How wide is the band gap in plumbous chloride? It's 4.88 eV. Cs3Sb1.86Bi0.14Cl9 exhibits a band gap of 2.88 eV. Consider Pb4SCl6, which has a band gap of approximately 2.5 eV. It takes 1.4 eV to lift an electron across the band gap of RhSeCl.